The band gap in ZnAs amounts to 0.9 eV. GeAs₂ is known to have a band gap of 1.06 eV.